Values from experiment

compound & method & unit cell \\
\hline
Ce3Ni4Si2 (C2/c, monoclinic, own structure type, C2/c setting, 300 K) & experiment & a = 15.471 Å, b = 5.868 Å, c = 7.433 Å \\
Zn0.99Cr0.01S (P63mc, nanostructure) & experiment & a = 3.828 Å \\